{"formula": "In2O3 (Ia-3): Approximate solubility limit of Ge in bulk In2O3: the Ge content above which In2Ge2O7 inclusions form", "source": "measured", "value [at.% Ge]": 0.5}
{"formula": "In2O3 (Ia-3, polycrystal): Approximate solubility limit of Ge on the In sites of In2O3 ceramics sintered at 1300 C (x = 0.01 in In2-xGexO3), above which In2Ge2O7 inclusions form", "source": "measured", "value [at.% Ge]": 0.5}